CdCNi3
Band gap: 0 eV

Y2Ni7
Band gap: 0 eV

nickel aluminate (NiAl2O4)
Band gap: 3.34 eV

CeNi2Si2
Band gap: 0 eV

neptunium nitride (NpN)
Band gap: 0 eV

NpRh2Sn
Band gap: 0 eV